The band gap is 2.25 eV for CuAlGeSe₄ and 1.8 eV for Al0.08In1.92Se3.